Experiment gives TlCdN3O6 (R3) a unit cell of a = 7.622 Å, c = 9.23 Å, 14.07 Å³ per atom.

Experiment gives TlCuZrSe3 (Cmcm) a unit cell of a = 3.847 Å, b = 14.381 Å, c = 10.15 Å.

Experiment gives YPtBi (F-43m, half-Heusler) a unit cell of a = 6.65 Å.

Experiment gives Cu3H2C2I2N3 (P2/c, 90 K) a unit cell of 17.23 Å³ per atom.

Experiment gives Pd0.11483Ag0.88517 (Fm-3m, film) a unit cell of a = 4.067 Å.

Experiments find that CaIrO3 (Cmcm, powder) has a unit cell of a = 3.146 Å, b = 9.864 Å, c = 7.299 Å.

Experiment gives SnS0.089Se0.911 (Pnma) a unit cell of a = 11.492 Å, b = 4.151 Å, c = 4.433 Å.

Experiment gives Cu2CoSnSe4 (I-42m, powder) a unit cell of a = 5.668 Å, c = 11.315 Å.

Experiment gives Gd3Ni2In4 (P-6, powder) a unit cell of a = 7.698 Å, c = 3.807 Å.

Experiment gives LuTaO4 (P2/c, ceramic, M'-type fergusonite, P2/a, P2/a setting) a unit cell of a = 5.237 Å, b = 5.424 Å, c = 5.058 Å.

Experiments find that Ti3SnH0.957 (Pm-3m) has a unit cell of a = 4.177 Å.

Experiments find that Ir0.965Sb (P63/mmc, 298 K) has a unit cell of a = 4.008 Å, c = 5.518 Å.

Experiment gives Li3GaF6 (C2/c, 293 K) a unit cell of 10.22 Å³ per atom.

Experiments find that Rh3Tl2S2 (R-3m, 293 K) has a unit cell of a = 5.636 Å.

Experiments find that Ca3Ti2O7 (Cmc21, powder, 295 K) has a unit cell of b = 5.413 Å.

Experiments find that NaAlSi3O8 (P-1, 13 K) has a unit cell of 12.69 Å³ per atom.

Experiments find that RhTe6Br3 (R-3c, 293 K) has a unit cell of c = 9.777 Å.

Experiment gives Cu0.03Zn0.97Cr2Se4 (Fd-3m, 295 K) a unit cell of a = 10.494 Å.

Experiment gives C9H12O (P-1, 233 K) a unit cell of 8.66 Å³ per atom.

Experiment gives Ba2CoAg2(SeO)2 (I4/mmm, powder, 298 K) a unit cell of a = 4.223 Å, c = 20.036 Å.

Experiments find that Sc2InRu (P4/mmm, 293 K) has a unit cell of a = 3.303 Å, c = 7.052 Å, 19.23 Å³ per atom.

Experiments find that MoN (P63mc) has a unit cell of a = 5.737 Å, c = 5.619 Å, 10.01 Å³ per atom.

Experiments find that Ta4AlC3 (P63/mmc, polycrystal) has a unit cell of a = 3.108 Å, c = 24.057 Å.

Experiments find that Rb2GeB4O9 (P21, 293 K) has a unit cell of 13.58 Å³ per atom.